C16H22Cl6F2N2Sn
Band-gap energy: 4.24 eV

InN
Band-gap energy: 0.7 eV

SrMg3SiN4
Band-gap energy: 3.9 eV

Ba3Si6O12N2
Band-gap energy: 5.25 eV

Zn2NF
Band-gap energy: 2.8 eV

Mg2PN3
Band-gap energy: 5.0 eV